Laboratory data

[measured] Mn3Ta2O8 (I41/a, powder, tetragonal anion-deficient fluorite-related, 300 K): unit cell = a = 11.273 Å
[measured] Rb2Ni3S4 (Fmmm, powder): unit cell = a = 9.926 Å, b = 13.649 Å, c = 5.875 Å
[measured] GdAlO3 (Pnma, 295 K): unit cell = a = 5.305 Å, b = 7.449 Å, c = 5.254 Å, 10.38 Å³ per atom
[measured] ScReAl (P63/mmc): unit cell = c = 8.552 Å
[measured] Ca2SiO4 (Pnma): unit cell = a = 11.211 Å, b = 6.753 Å, c = 5.074 Å, 13.72 Å³ per atom
[measured] CuMnO2 (P-1, powder, triclinic distorted delafossite, C-1 setting, 2 K): unit cell = a = 5.575 Å, b = 2.88 Å, c = 5.893 Å
[measured] Zn0.2Co2.8O4 (Fd-3m, nanostructure): unit cell = a = 8.09 Å
[measured] EuGe3Pt (I4mm, powder): unit cell = a = 4.475 Å, c = 10.115 Å
[measured] Sr3PbO (Pm-3m): unit cell = a = 5.15 Å, 27.32 Å³ per atom
[measured] HfNiSn (F-43m): unit cell = a = 6.083 Å, 18.76 Å³ per atom
[measured] ZnH16C6IN2Cl (C2/c, 100 K): unit cell = 10.90 Å³ per atom
[measured] Sr3MgNb2O9 (P-3m1, powder): unit cell = a = 5.681 Å, c = 6.942 Å
[measured] LiCrS2 (P-3m1): unit cell = a = 3.456 Å, c = 6.02 Å, 15.57 Å³ per atom
[measured] Li3AsO4 (Pmn21, powder): unit cell = c = 4.955 Å
[measured] Ba4Si3Br2 (P21/c): unit cell = 31.82 Å³ per atom
[measured] H5C4SNO4 (P-1, 150 K): unit cell = 10.29 Å³ per atom